For cesium hexabromoplatinate (Cs2PtBr6), Eg = 1.88 eV. Going from CsNbWO6 to lithium cesium molybdate, the energy gap rises from 3.5 eV to 4.2 eV. The conduction band of CsCuS6 lies 2.2 eV above its valence band. CsGaSe3 (Eg = 2.17 eV) is a semiconductor. The conduction band of CsGdZnS3 lies 3.7 eV above its valence band.